Energy gap
- Bi₄MoWO₁₂: 2.59 eV
- yttrium monobismuthide: 0 eV
- Bi₃Fe: 0 eV
- Pb₇Bi₄Se₁₃: 0.29 eV